Na6Pb3(PS4)4's bandgap is 2.7 eV.

For ZrS, the bandgap is zero.

How wide is the bandgap in SnS1.62Se0.38? It's 1.79 eV.

The bandgap of Cu2GeS3 is 1.59 eV.

The bandgap in KGaSnS4 amounts to 2.1 eV.

Pb5Sb4S11 possesses a bandgap of approximately 1.32 eV.